IrOs3
Band gap: 0 eV

Mo7Ir3
Band gap: 0 eV

CeIr2Si2
Band gap: 0 eV

Ti3Ir
Band gap: 0 eV

UIr3B2
Band gap: 0 eV

CeIr2B2
Band gap: 0 eV